The valence and conduction bands of LiNb0.25Ta0.75O3 are separated by 4.18 eV.

HoMnO3 has a 1.35 eV band gap.

For Rb0.25WO3, the band gap is zero.

The conduction band of Lu3Al5O12 lies 7.0 eV above its valence band.

The band gap in BiOCl amounts to about 3.22 eV.

Hg(CNO)2 is a wide-gap material. Its band gap is 4.4 eV.